Another example is PbGa₂S₄, with a gap of 2.38 eV. BaHf0.365Zr0.635S3 has a 1.89 eV gap. Ga₂S₃ has a 2.84 eV gap. Another example is CuSbPbS1.5Se1.5, with a gap of around 1.06 eV. Another example is CrSBr, with a gap of 1.5 eV. Another example is Cu₂HgSnS₄, with a gap of 0.9 eV.